Cu0.8Ag0.2In5S8 has a bandgap of approximately 1.34 eV. The bandgap of KCu₃S₂ (1.46 eV) is narrower than that of Cu₂PHO₅ (3.2 eV). Sr₃Sc₂Cu₂S₂O₅ is a wide-gap material whose bandgap is around 3.14 eV.